formula & method & unit cell \\
\hline
SrSeO4 (P21/c) & experiment & b = 7.34 Å \\
C12H8CuIN2 (P-1, 293 K) & experiment & 11.80 Å³ per atom \\
LiZn2V3O8 (Fd-3m, powder, cubic spinel, Li/V disordered on the octahedral site, 300 K) & experiment & a = 8.364 Å \\
NiS1.51Se0.49 (Pa-3, 292 K) & experiment & a = 5.754 Å \\
Ti2Cu3 (I4/mmm) & experiment & a = 3.13 Å, c = 13.95 Å \\
Zr2Si (I4/mcm) & experiment & a = 6.581 Å, c = 5.372 Å, 19.39 Å³ per atom \\
Bi2O3 (P21/c) & experiment & 16.51 Å³ per atom \\
ZnAgPO4 (P21/c, 296 K) & experiment & 14.08 Å³ per atom \\
C4H9O2NS (P-1, 215 K) & experiment & 8.84 Å³ per atom \\
CuAlS2 (I-42d) & experiment & a = 5.334 Å, c = 10.444 Å \\
Li4Cu0.8Ni0.2TeO6 (C2/m, 295 K) & experiment & a = 5.259 Å, b = 8.803 Å, c = 5.224 Å \\
HoMnO3 (Pnma, 295 K) & experiment & a = 5.835 Å, b = 7.361 Å, c = 5.257 Å \\
C10H6BrN3S (P-1, 293 K) & experiment & 12.44 Å³ per atom \\
SrV2P2H8O14 (Cc) & experiment & 9.52 Å³ per atom \\
Mg3Al8FeSi6 (P-62m) & experiment & a = 6.62 Å, c = 7.92 Å, 16.70 Å³ per atom \\
CeSi2Ru2 (I4/mmm) & experiment & a = 4.185 Å, c = 9.794 Å, 17.15 Å³ per atom \\
H9C6SNO4 (P21/c, 223 K) & experiment & 9.81 Å³ per atom \\
Rb2ReCl6 (Fm-3m, powder, 290 K) & experiment & a = 9.974 Å \\
C5H6 (R-3, 90 K) & experiment & a = 15.977 Å, c = 5.581 Å, 9.35 Å³ per atom \\
ZnAgF3 (Pm-3m) & experiment & a = 3.89 Å, 11.77 Å³ per atom \\
Ba2MnMoO6 (Fm-3m) & experiment & a = 8.182 Å, 13.69 Å³ per atom \\
Sr11InSb9 (Iba2, 120 K) & experiment & a = 12.389 Å, b = 13.1 Å, c = 17.497 Å, 33.80 Å³ per atom \\
C4H5NO2 (P-1, 100 K) & experiment & 8.93 Å³ per atom \\
In2Pt (Fm-3m) & experiment & a = 6.364 Å, 21.48 Å³ per atom \\